{"formula": "Ba2Hf0.96Zr1.04S6 (Pnma)", "source": "experimental", "unit cell": "a = 7.054 Å, b = 9.921 Å, c = 7.016 Å"}
{"formula": "Al2Si2H4O9 (P1, 2 K)", "source": "experimental", "unit cell": "9.67 Å³ per atom"}
{"formula": "Li2WO4 (R-3, powder, trigonal, 300 K)", "source": "experimental", "unit cell": "a = 14.361 Å"}
{"formula": "EuGa2P2 (P2/m, 100 K)", "source": "experimental", "unit cell": "a = 9.282 Å, b = 3.897 Å, c = 12.078 Å"}
{"formula": "MnC4N6 (Pnnm)", "source": "experimental", "unit cell": "a = 6.149 Å, b = 7.316 Å, c = 7.537 Å, 15.41 Å³ per atom"}
{"formula": "KBe2BO3F2 (C2)", "source": "experimental", "unit cell": "11.93 Å³ per atom"}
{"formula": "TlBSe3 (Cc)", "source": "experimental", "unit cell": "24.00 Å³ per atom"}
{"formula": "CaSeO4 (P21/c, powder)", "source": "experimental", "unit cell": "b = 7.05 Å"}
{"formula": "CaGeO3 (P-1)", "source": "experimental", "unit cell": "a = 7.292 Å"}
{"formula": "ZnS (P63mc)", "source": "experimental", "unit cell": "c = 6.26 Å"}
{"formula": "EuAuIn2 (Cmcm)", "source": "experimental", "unit cell": "a = 4.681 Å, b = 11.055 Å, c = 7.535 Å"}
{"formula": "Ga1.98Cr0.02O3 (R-3c)", "source": "experimental", "unit cell": "a = 4.982 Å, c = 13.436 Å"}
{"formula": "Bi4Ti2.97Nb0.03O12 (Aea2, doped, orthorhombic Aurivillius, Aba2 setting, 298 K)", "source": "experimental", "unit cell": "a = 5.411 Å, b = 32.828 Å, c = 5.448 Å"}
{"formula": "C4H10N16O8 (P-1, 173 K)", "source": "experimental", "unit cell": "a = 6.517 Å, b = 7.783 Å, c = 8.507 Å"}
{"formula": "Na2MoO4 (Fd-3m, 298 K)", "source": "experimental", "unit cell": "a = 9.109 Å, 13.50 Å³ per atom"}
{"formula": "CuRh2O4 (I41/amd, 295 K)", "source": "experimental", "unit cell": "a = 6.176 Å, c = 7.901 Å, 10.76 Å³ per atom"}